The accepted value for the forbidden gap of osmium diphosphide (OsP2) is 1.2 eV. What is the forbidden gap of osmium diboride (OsB2)? It has none, as it is a metal.